Table 9. Band gap of some solids
Material	E_g (eV)
K2SnAs2S6	1.89
Hg4K	0
Kr	11.61
LaLuO3	5.6
La2O3	6.0
LaCd3P3	0.73
La3Tl	0
La3Ni2B2N3	0
LaPt3Si	0
LaO	0